| Compound | $E_g$ (eV) |
|---|---|
| Y₅Si₃ | 0 |
| Al₂SiO₅ | 9.4 |
| LiLaSiS₄ | 3.71 |
| Na₂Ba₆Si₄₆ | 0 |
| UIrSi₃ | 0 |
| Ce₅Si₃ | 0 |